Measured properties

formula, source, unit cell
NaCaBeSi2O6F (P212121), measured, "a = 7.401 Å, b = 7.42 Å, c = 9.939 Å, 11.37 Å³ per atom"
Nb4O5 (P42/nmc), measured, "a = 6.651 Å, c = 4.814 Å, 11.83 Å³ per atom"